Cu2BaSnS4
Band gap: 1.95 eV

Ba3Zr2S7
Band gap: 1.28 eV

Ba2SnSe3F2
Band gap: 2.49 eV

BaIn2O4
Band gap: 2.8 eV

BaTa2V2O11
Band gap: 2.36 eV

BaTi4O9
Band gap: 3.7 eV

Ba2As1.25Sb0.75S5
Band gap: 1.82 eV

Ba0.4Sr0.6Nb2O6
Band gap: 3.35 eV

BaSnO3
Band gap: 3.1 eV

BaBiClO2
Band gap: 3.71 eV